## Tb2Ir2O7 (Fd-3m, powder, pyrochlore, for Ir)
Lab-measured results
ordered moment: 0.55 μB

## MgV2O4 (I41/amd, for V)
Lab-measured results
ordered moment: 0.7 μB

## Co4Nb2O9 (P-3c1, at 5 K, by neutron diffraction, on a single crystal, for Co)
Lab-measured results
ordered moment: 2.82 μB

## LaErO3 (Pnma, powder, for Er, 1.5 K)
Lab-measured results
ordered moment: 6.78 μB

## PuP (Fm-3m, for Pu)
Lab-measured results
ordered moment: 0.75 μB

## Co2FeGe (Fm-3m, powder, for Fe, 5 K)
Lab-measured results
ordered moment: 2.56 μB

## Fe2GeO4 (Fd-3m, give or take 0.1, in a non-coplanar order with six propagation vectors, by neutron diffraction, on a single crystal, for Fe)
Lab-measured results
ordered moment: 3 μB

## Fe0.9Co0.1Pt (P4/mmm, 22 nm, L1_0 ordered, for Fe, 300 K)
Lab-measured results
ordered moment: 2.39 μB